Ca3Ir4Ge13 is a metal (E_g = 0 eV).

Dicalcium cuprate (E_g = 1.7 eV) is a semiconductor.

The band gap of Ca3GeO is 0.8 eV.

CaMo6S8 is metallic, so its band gap is 0 eV.

CaHg5 has no band gap: it is a metal.

Another example is calcium sulfide (CaS), with a band gap of 4.4 eV.

What is the band gap of CaAu5? It has none, as it is a metal.

Calcium monoselenide has a band gap of 3.85 eV.

CaAs3 is a narrow-gap material with a band gap of 0.17 eV.

The conduction band of Ba0.928Ca0.072Si2 lies 1.17 eV above its valence band.